What is the band gap of YRu4P12? It has none, as it is a metal.

Eg(ZnSnP2 (chalcopyrite)) = 1.66 eV.

Another example is rhodium diphosphide (RhP2), with a band gap of 1.0 eV.

PRuTi is a metal (Eg = 0 eV).

Trinickel phosphide (Ni3P) is a metallic conductor, and has no band gap.

With a band gap of around 1.91 eV, GaAs0.6P0.4 is a semiconductor.